Cu₂WO₄'s band gap is approximately 1.97 eV. Copper(II) niobate has a band gap of 1.9 eV. CuIn0.88Ga0.12Se2 possesses a band gap of 1.02 eV. The valence and conduction bands of lanthanum copper oxytelluride are separated by around 2.31 eV. Cu2CdGeS2.4Se1.6 is a semiconductor. Its band gap is around 1.75 eV. Copper antimony disulfide (CuSbS₂) possesses a band gap of about 1.5 eV.